Zn0.9Ge0.9Ga0.2N2
Bandgap: 3.05 eV

Al0.4Ga0.6Sb
Bandgap: 1.16 eV

CdGaInS4
Bandgap: 2.58 eV

gadolinium gallium garnet
Bandgap: 5.7 eV

Ga2SeTe2
Bandgap: 1.27 eV

BaGa2Sb2
Bandgap: 0.35 eV

Cu2Ga4Te7
Bandgap: 1.04 eV

CuIn0.88Ga0.12Se2
Bandgap: 1.02 eV

AuGa2
Bandgap: 0 eV

UIrGa
Bandgap: 0 eV